Zn4B6O12Se ($E_g$ = 4.42 eV) is a wide-gap material. LuOs3B2 is a metal ($E_g$ = 0 eV). Iron tetraboride (FeB4) has a band gap of 0 eV. It is a metal. KZn2BO3Br2 is an insulator with a band gap of 5.93 eV. The band gap of Nb5SiB2 is 0 eV, as it is metallic. LuCo3B2 is a metallic conductor, and has no band gap. Ba2Cd(BO2)6 ($E_g$ = 4.59 eV) is a wide-gap material. The accepted value for the band gap of CuAuSe4 is 0.52 eV. AuSn is metallic, so its band gap is 0 eV. AuPb3 has a band gap of 0 eV. It is a metal.